composition, source, unit cell
"Cs2TcF6 (P-3m1, 200 K)", lab-measured, "a = 6.24 Å, c = 4.98 Å, 18.66 Å³ per atom"